Another example is Fe2Mo3O8, with a forbidden gap of approximately 1.0 eV.

MoH2Te2O8 is characterized by a forbidden gap of 3.39 eV.